For Yb3In3Ge2Au, the energy gap is zero.

Pb3Yb is metallic, so its energy gap is 0 eV.

YbPd2Si2 has an energy gap of 0 eV. It is a metal.

Ba3Y4O9 (Eg = 5.59 eV) is an insulator.

What is the energy gap of Ba2YInSe5? It is 2.31 eV.

Ir2Y3 is a metal (Eg = 0 eV).

Pt2Si2Y has an energy gap of 0 eV. It is a metal.

Fe3Si5Y2 is a metallic conductor, and has no energy gap.

The energy gap of YGa2 is 0 eV, as it is metallic.

It takes 1.71 eV to lift an electron across the energy gap of Y6Ge2.5S14.